The conduction band of PbSeO3 lies 3.17 eV above its valence band. The band gap is 3.81 eV in SrSe, against 1.66 eV in HfS1.2Se0.8. Take the band gap of Ga4SnSe7 to be around 2.55 eV.